Some typical values of the gap are 2.8 eV for LaZrO2N and 3.89 eV for Li0.062Ni0.938O.